Some typical values of the energy gap are 0 eV for Er₂Al₃Si₂ and 3.6 eV for SrSi₆N₈.